| Crystal | Eg (eV) |
|---|---|
| BaSbPt | 0 |
| U2PtC2 | 0 |
| Pt3In2 | 0 |
| PtTa | 0 |